Bandgap
- SrSi2O2N2: 5.88 eV
- lanthanum orthoniobate (LaNbO4): 4.35 eV
- lithium bismuthate (LiBiO3): 1.63 eV
- titanium oxydifluoride (TiOF2): 2.97 eV
- Cu3O4V: 1.17 eV
- strontium oxide (SrO): 5.8 eV